Magnesium nitride (Mg3N2)'s band gap is approximately 2.8 eV.

Take the band gap of titanium(IV) nitride (Ti3N4) to be 0.93 eV.

Another example is CaSnN2, with a band gap of 2.3 eV.

C5H6IN3O2's band gap is approximately 2.53 eV.

Zn0.07Ga0.93N0.93O0.07 ($E_g$ = 2.89 eV) is a semiconductor.

Another example is Cd2NF, with a band gap of about 2.48 eV.